formula	value (experimental) [fraction of Ag sites]
CrAgSe2 (R3m, powder): Approximate solid-solubility limit of Cu on the Ag site of AgCrSe2, as the fraction x in Ag1-xCuxCrSe2, for samples reacted at 900 degC and furnace-cooled; beyond it the order-disorder temperature stops falling	0.03